Table 8. Bandgap of some solids
Material	$E_g$ (eV)
Ti₂Te₂P	0
Ge₃Bi₂Te₆	0.24